Experimental results

Q: What highest zone-centre phonon has been measured for AgGaO2 (R-3m, 3-layer polytype, powder)?
A: 674 cm⁻¹.